Experimental results

ZrB2 (P6/mmm): Upper bound on the solubility of VB2 in ZrB2: the limit lies below this value, and beyond it a second phase coexists with the ZrB2 phase by measurement -> value 3 mol% VB2